The energy gap is 1.94 eV for Rb₂Gd₄Cu₄S₉, 2.25 eV for BiGdO₃, 1.2 eV for gadolinium manganite (GdMnO₃) and 1.96 eV for BaGdCuSe₃.